Reported measurements

- CaMgSi (Pnma, powder): unit cell (experimental) a = 7.476 Å, b = 4.426 Å, c = 8.301 Å
- SrAl2Te4 (I4/mcm): unit cell (experimental) a = 8.25 Å, c = 6.72 Å